Some typical values of the band gap are 2.9 eV for Sn₃O₄, 3.0 eV for CdSnO₃, 2.1 eV for CsSnBr2.01Cl0.99, 3.96 eV for Sn(IO₃)₄, 3.09 eV for K₂BaSnS₄, 2.72 eV for SrHgSnS₄, 3.25 eV for Na₄SnS₄, 0.64 eV for SnSe0.7Te0.3, 0.9 eV for Ca₂Sn and 0 eV for CeRhSn.